Lanthanum gallate has a 4.4 eV band gap.

How wide is the band gap in strontium magnesium disilicate? It's around 7.0 eV.

GdFe2BiO6 ($E_g$ = 1.8 eV) is a semiconductor.

AgGaO2 (β) is a semiconductor whose band gap is about 2.18 eV.